{"formula": "P (Cmce, orthorhombic black phosphorus (A17), 2 K): semiconductor to semimetal transition (gap closure), lower end of the estimated range 1.2-1.4 GPa", "source": "experimental", "value [GPa]": 1.2}
{"formula": "Sn (I41/amd, powder): Pressure at which the body-centred orthorhombic (Immm) structure of tin appears on compression at room temperature, formed from the I4/mmm phase that follows β-tin, with no distinct volume jump", "source": "experimental", "value [GPa]": 31.8}
{"formula": "B6P (R-3m, powder, 300 K): Resistance of the cell volume to hydrostatic pressure, -V dP/dV at zero pressure (isothermal bulk modulus B0), from a Murnaghan fit to 300 K volumes up to 26 GPa, with B0' = 5.5(12); uncertainty 11 GPa", "source": "experimental", "value [GPa]": 192}
{"formula": "Ni3P (I-4, 295 K): Pressure above which the c axis of Ni3P becomes less compressible and c/a starts to rise, under quasi-hydrostatic compression in neon with the small, unquantified uniaxial compressive stress component along [001] (25 GPa with it perpendicular to [001])", "source": "experimental", "value [GPa]": 30}
{"formula": "Fe2O3 (R-3c): Linear incompressibility of the hexagonal c axis of hematite, -c dP/dc at zero pressure (positive: c shrinks under pressure, faster than a, so c/a falls), from a second-order Birch-Murnaghan fit up to 25.3 GPa", "source": "experimental", "value [GPa]": 492}
{"formula": "MnNiGa (P63/mmc, powder, hexagonal, 300 K): isostructural transition within P63/mmc", "source": "experimental", "value [GPa]": 4}
{"formula": "PdTe2 (P-3m1, powder): Bulk modulus B0 from a Birch-Murnaghan fit to the decrease of the unit-cell volume under hydrostatic pressure below 8 GPa at room temperature (helium medium, fitted with B0' = 7.0)", "source": "experimental", "value [GPa]": 59}
{"formula": "Ca2N (R-3m, powder, 295 K): Approximate pressure at which layered R-3m Ca2N transforms reversibly on compression at room temperature to Ca2N-II, probably a distorted anti-Th3P4 structure", "source": "experimental", "value [GPa]": 12}
{"formula": "RbI (Fm-3m): Pressure at which RbI transforms from the NaCl-type (B1) to the CsCl-type (B2) structure on compression at room temperature", "source": "experimental", "value [GPa]": 0.4}
{"formula": "CoSb3 (Im-3, 293 K): Approximate pressure at which, on compression at room temperature, the cubic Im-3 phase (with Sb already self-inserted into its cages) starts to transform to a trigonal R-3 phase", "source": "experimental", "value [GPa]": 40}
{"formula": "Y (P63/mmc): Approximate pressure at which hcp Y transforms to the Sm-type structure on compression", "source": "experimental", "value [GPa]": 13}
{"formula": "Tb (P63/mmc): Pressure above which hcp Tb transforms to the Sm-type structure on compression, as marked by the accompanying loss of ferromagnetic order", "source": "experimental", "value [GPa]": 3.6}